Laboratory data

formula & method & value [J/m^2] \\
\hline
WC (P-6m2, (10-10) face): Energy needed to cleave a bulk WC single crystal along a {10-10} prismatic plane (not (11-20)), per unit crack area, +/- 0.36 J/m^2. Positive is a cost. It makes two bare surfaces, so it is twice their mean surface energy, in the thick-crystal limit & experiment & 7.04 \\